Band-gap energy
- CuTeBr: 1.4 eV
- Tl2TeBr6: 2.06 eV
- Cs2Sn2Br3I3: 1.56 eV
- CrBr3: 1.48 eV
- TlPb2Br3I2: 2.53 eV
- CrSBr: 1.5 eV
- Cs2SnBr4.25Cl1.75: 3.33 eV
- CuBr: 2.99 eV
- SnBr2: 3.4 eV
- ScBr3: 3.5 eV